Reported measurements

Ti2AlN (P63/mmc, powder): Bulk modulus K0 = -V dP/dV at zero pressure, from the shrinkage of the unit cell on compression up to about 50 GPa (positive: the volume falls as pressure rises; the c axis is more compressible than the a axis; uncertainty 3 GPa) by measurement -> value 169 GPa
SnO2 (P42/mnm): Critical pressure at which rutile SnO2 changes on compression to the CaCl2-type (Pnnm) structure, from the Raman soft mode by measurement -> value 14.8 GPa
(NH4)2PtI6 (Fm-3m, powder, cubic to tetragonal): Fm-3m to P4/mnc, new diffraction peaks on compression by measurement -> value 0.5 GPa
Ba(AsPd)2 (I4/mmm, powder, 295 K): Highest pressure measured, up to which BaPd2As2 keeps its tetragonal I4/mmm symmetry at room temperature (a lower bound on any symmetry-changing transition) by measurement -> value 30.3 GPa
CrOCl (Pmmn, orthorhombic FeOCl-type to incommensurately modulated phase): normal (Pmmn) to incommensurate phase, q close to (2/7, 0, 1/2) by measurement -> value 15.9 GPa
TiClO (Pmmn, powder, 295 K): Linear modulus (inverse linear compressibility) of the in-plane b axis of TiOCl (3.38 A, along the Ti chains) under hydrostatic pressure, not biaxial strain, in the orthorhombic phase below 9.5 GPa at room temperature, uncertainty 10 GPa; positive means the axis shortens under pressure by measurement -> value 130 GPa
BaMoO4 (I41/a, powder): Hydrostatic pressure at which scheelite BaMoO4 (I41/a) transforms to the monoclinic fergusonite structure (I2/a) on compression; the scheelite phase returns on release by measurement -> value 5.8 GPa
Mg3Sb2 (P-3m1, powder, 295 K): Axial modulus for shrinkage of the out-of-plane c axis of trigonal Mg3Sb2 under hydrostatic pressure below 7.8 GPa, from a second-order Birch-Murnaghan fit of c^3 against pressure (equal to -1/(3 dln c/dP) at zero pressure; larger is stiffer), at room temperature by measurement -> value 38 GPa
Na3YCl6 (P21/c, powder): Uniaxial (non-hydrostatic) compressive pressure at which the R-3 phase first appears in monoclinic P21/c Na3YCl6 powder; hydrostatic pressure gives no transformation by measurement -> value 0.11 GPa
Mg3Sb2 (P-3m1, powder, 295 K): Axial modulus for shrinkage of the in-plane a axis of trigonal Mg3Sb2 under hydrostatic pressure below 7.8 GPa, from a second-order Birch-Murnaghan fit of a^3 against pressure (equal to -1/(3 dln a/dP) at zero pressure; larger is stiffer), at room temperature by measurement -> value 43 GPa
CuWO4 (P-1, powder, triclinic cuproscheelite to monoclinic wolframite-type): onset of triclinic P-1 to wolframite P2/c transition by measurement -> value 10 GPa
Cd(GaS2)2 (I-4): Hydrostatic pressure up to which the direct band gap rises continuously from its ambient 3.46 eV; it falls from 10 GPa onward by measurement -> value 8.4 GPa
CdTe (F-43m, powder): Pressure of the zincblende to rocksalt transition, on increasing pressure, in CdTe with 11% of the Cd replaced by Be (raised from the 4 GPa quoted for pure CdTe) by measurement -> value 5 GPa
SnSe2 (P-3m1): Approximate pressure at which the band gap closes on compression, judged from the resistivity becoming flat in temperature (the semiconductor-to-metal transition spans 8-13 GPa; quasi-hydrostatic NaCl medium) by measurement -> value 8 GPa
Sb (Pm-3m, film): Shock pressure at which rhombohedral (R-3m) Sb turns into a metastable phase fitted as simple cubic (Pm-3m); R-3m is the stable form below it. A nearly cubic rhombohedral cell could not be excluded, and the phase is not seen in recent static compression by measurement -> value 7.9 GPa
GaCuO2 (R-3m, 3-layer polytype): Zero-pressure bulk modulus of delafossite CuGaO2 from a fit to the measured volume against pressure, with its pressure derivative fixed at 3.9 (±15 GPa) by measurement -> value 202 GPa